Lanthanum orthotellurate (La₂TeO₆) is a wide-gap material. Its bandgap is 4.3 eV.

The bandgap of Bi₂TeO₅ is around 3.21 eV.